formula & method & shear modulus [GPa] \\
\hline
LaNi5 (P6/mmm) & experiment & 59 \\
VFe (Im-3m) & experiment & 74 \\
V2AlC (P63/mmc, polycrystal) & experiment & 116 \\
SrCO3 (Pnma) & experiment & 31 \\
C (Fd-3m, doped, diamond) & experiment & 530 \\
SiO2 (P3221) & experiment & 44 \\
KBr (Fm-3m) & experiment & 7.8 \\
Mn2SiO4 (Pnma, 295 K) & experiment & 53 \\
VN (Fm-3m) & experiment & 156 \\
Sr2RuO4 (I4/mmm, a Voigt average, at room temperature, from the elastic constants, on a single crystal) & experiment & 67 \\
PuO2 (Fm-3m, polycrystal) & experiment & 95 \\
Cu2O (Pn-3m) & experiment & 10 \\
Ti3Al1.1C1.8 (P63/mmc, 295 K) & experiment & 124 \\
Cr3C2 (Pnma, polycrystal) & experiment & 182 \\